Band gap
- Mg0.457Mn0.543SiN2: 3.6 eV
- Zn2NCl: 3.21 eV
- VN0.80: 0 eV
- C24H66N6O3Bi3I17: 1.59 eV